Ni3Al (Pm-3m, cubic Cu3Au type (L1_2), for Ni) by measurement -> ordered moment 0.075 μB